{"formula": "CaTe (Fm-3m, powder)", "source": "measured", "unit cell": "a = 6.363 Å"}
{"formula": "GaFe3N (Pm-3m, powder)", "source": "measured", "unit cell": "a = 3.797 Å"}
{"formula": "K2PdN2Cl2O4 (C2/m)", "source": "measured", "unit cell": "18.54 Å³ per atom"}
{"formula": "Zn2TiO4 (P4122, powder)", "source": "measured", "unit cell": "a = 6.007 Å, c = 8.415 Å"}
{"formula": "RhSn (P213)", "source": "measured", "unit cell": "a = 5.122 Å"}
{"formula": "FeSb2O4 (P42/mbc)", "source": "measured", "unit cell": "a = 8.59 Å, c = 5.92 Å, 15.60 Å³ per atom"}
{"formula": "SrB2F8 (Pbca, 200 K)", "source": "measured", "unit cell": "a = 8.714 Å, b = 13.18 Å, c = 9.121 Å, 11.90 Å³ per atom"}
{"formula": "Mn2C7S2O7 (P212121, 100 K)", "source": "measured", "unit cell": "a = 6.755 Å, b = 9.982 Å, c = 17.022 Å, 15.94 Å³ per atom"}